Band-gap energy
- LaRu2P2: 0 eV
- Mo4Ru2Se8: 1.3 eV
- URu2Al10: 0 eV
- ruthenium diarsenide (RuAs2): 0.8 eV
- B4Ru4Y: 0 eV
- Ru7B3: 0 eV
- ruthenium diselenide (RuSe2): 0.9 eV
- NbRu3: 0 eV
- SrRu2As2: 0 eV
- B4LuRu4: 0 eV